Energy gap
- Na6Cd7S10: 2.62 eV
- Pb2.8SBr1.8I1.9: 2.29 eV
- PbSnS2: 1.05 eV
- Sr3GeOS4: 4.1 eV